Some typical values of the band gap are 1.82 eV for CuGa₃Se₅ and 2.06 eV for Cu₃PS₃Se.